| Material | Eg (eV) |
|---|---|
| CeRh2As2 | 0 |
| URhIn5 | 0 |
| GeRh | 0 |
| Rh5Y | 0 |
| LaRh2 | 0 |
| RhMo | 0 |
| LaRh2As2 | 0 |
| Rh4Sn13Sr3 | 0 |
| URhSi | 0 |
| RhZr | 0 |